LuRh₂ has a band gap of 0 eV. It is a metal.

CeRhSn₂ is a metal (E_g = 0 eV).

B₄Rh₄Sm has a band gap of 0 eV. It is a metal.

TiRh is a metal, with no band gap.

RhP is a metal, with no band gap.

YRh₄B₄ is a metallic conductor, and has no band gap.

CeRhSn is metallic, so its band gap is 0 eV.

Re₇B₃ has a band gap of 0 eV. It is a metal.

V₃Re₇ is a metallic conductor, and has no band gap.

Re₂B has a band gap of 0 eV. It is a metal.